Table 2. Band-gap energy of some solids
Material	E_g (eV)
beryllium sulfide	5.5
titanium diberyllide (TiBe2)	0
BeGeN2	4.9
Zn0.59Be0.41Se	3.64
ThBe13	0
BeAu	0
Be13Eu	0
OsBe2	0
LaBe13	0
Be5Ir	0